| Compound | Bandgap (eV) |
|---|---|
| SnS0.8Se1.2 | 1.53 |
| Rb2Hg6S7 | 1.55 |